Mn1.13Sb (P63/mmc, for Mn, 10 K) by measurement -> ordered moment 3.54 μB
In0.65Fe0.35Sb (F-43m, zinc blende, for Fe, 10 K) by measurement -> ordered moment 3.2 μB
UBi (Fm-3m, for U) by measurement -> ordered moment 3 μB
Cr2O3 (R-3c, by spherical neutron polarimetry, for Cr) by measurement -> ordered moment 2.48 μB
V2Ni3O8 (Cmce, for Ni, 0.1 K) by measurement -> ordered moment 2.4 μB
Ca2SrFe2O5Cu2Se2 (I4/mmm, for Fe, 5.7 K) by measurement -> ordered moment 3.433 μB
Gd2Rh3Ga (R-3m, polycrystal, for Gd, 3 K) by measurement -> ordered moment 7 μB
CeP (Fm-3m, at a low temperature, for Ce) by measurement -> ordered moment 0.8 μB
PrCoPO (P4/nmm, powder, layered RMXO-type oxide, for Co) by measurement -> ordered moment 0.27 μB
LaFeO3 (Pnma, powder, for Fe) by measurement -> ordered moment 3.77 μB
VOCl (Pmmn, roughly, at 2 K, by neutron diffraction, on a powder, for V) by measurement -> ordered moment 1.3 μB
HoBi (Fm-3m, give or take 0.6, at a low temperature, by neutron diffraction, on a single crystal, for Ho) by measurement -> ordered moment 10.3 μB